Table 5. Band gap of some solids
Material	E_g (eV)
Ti0.25Zr0.75	0
Gd₄Ti(SeO)₄	0.38
Ti0.993V0.007O2	3.18
Li₂La₂Ti₃O₁₀	3.64
Sr2Ti0.6Mn0.4O4	1.8
TiRh₃	0
BaTiSe₃	0.2
Ti₄Ir₂O	0
CaLa₄Ti₄O₁₅	3.79
Bi₁₂TiO₂₀	3.1